The band gap of LaAl₃Pd₂ is 0 eV, as it is metallic.

What is the band gap of Al₂Sc? It has none, as it is a metal.

Al₂S₃'s band gap is around 4.1 eV.

What is the band gap of Ag0.5Ga0.5Ge0.5Se2? It is about 1.86 eV.